Rh₅Y is a metallic conductor, and has no band gap. Consider rhodium diselenide, which has a band gap of approximately 0.6 eV. Ytterbium dirhodium disilicide is metallic, so its band gap is 0 eV. The band gap in BiRhO₃ amounts to around 1.3 eV.